The conduction band of CsCdGdSe3 lies 2.6 eV above its valence band.

The conduction band of CsCdYSe3 lies 2.54 eV above its valence band.

The conduction band of AgCd2GaSe4 lies 1.7 eV above its valence band.

Another example is CdGeP2, with a gap of 1.8 eV.

Cu1.85Zn0.66Cd0.44SnS4.1 and CdF2 have gaps of 1.41 and 8.0 eV, respectively.